LiVO3 exhibits a band gap of approximately 3.1 eV.

For LiSi2N3, the band gap is around 6.4 eV.

For Li4SnS4, E_g = 3.54 eV.

Li0.6Ag0.4GaS2's band gap is 3.4 eV.